Bandgap
- Te2P2O9: 4.3 eV
- Zn3Pb3TeP2O14: 4.9 eV
- Ru2Th: 0 eV
- ThNi2Al3: 0 eV